Values from experiment

formula, source, unit cell
"HgH4C4N2Cl2 (Imma, 293 K)", lab-measured, "a = 7.17 Å, b = 7.46 Å, c = 13.14 Å, 13.5 Å³ per atom"
Cu2ZnSnSe4 (I-4), lab-measured, "a = 5.68 Å, c = 11.33 Å"
SmTaO4 (P2/c), lab-measured, "a = 5.21 Å, b = 5.55 Å, c = 5.39 Å"
"V4H12C3N2O10 (C2/c, 93 K)", lab-measured, 9.6 Å³ per atom
"NbAgSe2O7 (Cmcm, 295 K)", lab-measured, c = 7.36 Å
"KH5C6O6Cl2 (P21/c, 100 K)", lab-measured, 11.9 Å³ per atom
GdNi3 (R-3m), lab-measured, "a = 4.99 Å, c = 24.54 Å, 14.7 Å³ per atom"
KLi2As (Pmmn), lab-measured, "a = 4.46 Å, b = 6.71 Å, c = 6.27 Å"